The band gap is 0.98 eV for Mo0.91W0.09Te2, 4.0 eV for Li₄WO₅, 3.21 eV for Ag₂WO₄, 0 eV for MoWC₂, 4.3 eV for KGd(WO₄)₂, 3.65 eV for Gd₃WO₆Cl₃, 3.0 eV for Bi₂W₂O₉, 3.9 eV for Ba₂WO₅, 3.5 eV for CsTi0.5W1.5O6 and 9.3 eV for Xe.